Sr₃V₂O₈
Band gap: 3.75 eV

SrNi₂As₂
Band gap: 0 eV

SrPt₂As₂
Band gap: 0 eV

Sr₂SiS₄
Band gap: 4.35 eV

Sr₂ZnGe₂O₇
Band gap: 4.31 eV

SrNb₂O₆
Band gap: 4.18 eV